Rh₁₇S₁₅ is a metal (E_g = 0 eV). With a band gap of about 2.7 eV, zinc disulfide (ZnS₂) is a semiconductor. Thulium(III) sulfide's band gap is 2.43 eV. Ag₂HgSnS₄ has a 1.38 eV band gap.